| Compound | Bandgap (eV) |
|---|---|
| NbNi₂Ga | 0 |
| strontium nickel tungstate | 3.17 |